## Ba2ZnCu2(SeO)2 (I4/mmm, powder, diffuse reflectance)
Lab-measured results
band gap: 2.2 eV

## HgBr2 (Cmc21, diffuse reflectance)
Lab-measured results
band gap: 3.6 eV

## CuInSe2 (I-42d, chalcopyrite, quoted experimental gap-composition relation)
Lab-measured results
band gap: 1.0 eV

## Zn3P2 (P42/nmc, film, tetragonal alpha-Zn3P2, photoluminescence)
Lab-measured results
band gap: 1.5 eV

## Fe2O3 (R-3c, nanostructure, rhombohedral hematite (alpha), UV-vis diffuse reflectance)
Lab-measured results
band gap: 2.2 eV

## LaVO3 (Pnma, optical spectroscopy)
Lab-measured results
band gap: 1.1 eV

## CuP2 (P21/c, film, monoclinic, spectroscopic ellipsometry, 300 K)
Lab-measured results
band gap: 1.5 eV

## HgO (Pnma, powder)
Lab-measured results
band gap: 1.9 eV

## Al3GaO6 (R-3c, XPS energy-loss onset)
Lab-measured results
band gap: 7.9 eV

## Cu2ZnSnSe4 (I-4, film, kesterite, spectroscopic ellipsometry, 300 K)
Lab-measured results
band gap: 1.0 eV

## Al0.8Sc0.2N (P63mc, film, absorption edge from spectroscopic ellipsometry)
Lab-measured results
band gap: 5.0 eV

## PbTe (Fm-3m, 12 K)
Lab-measured results
band gap: 0.2 eV